For Pr2TeO2, $E_g$ = 2.6 eV. $E_g$(PrLuSe3) = 1.56 eV. Take the forbidden gap of Lu0.5Pr0.5VO4 to be around 3.21 eV. PrMnO3 is a semiconductor. Its forbidden gap is about 1.0 eV. PrV2Al20 has no forbidden gap: it is a metal. For PrZnAsO, $E_g$ = 1.9 eV. The forbidden gap of PrOs4P12 is 0 eV, as it is metallic. PrCu2Si2 has no forbidden gap: it is a metal. PrO2 is known to have a forbidden gap of about 2.0 eV. What is the forbidden gap of polonium? It has none, as it is a metal.